Si2Al4O4N4 has a 5.0 eV bandgap. For Zr4Al3, the bandgap is zero. SrAlGe is metallic, so its bandgap is 0 eV. CaAlSi is a metallic conductor, and has no bandgap.